ZnSc2S2.8Se1.2 is characterized by a bandgap of approximately 1.83 eV. Another example is Na6ZnSe4, with a bandgap of around 3.0 eV.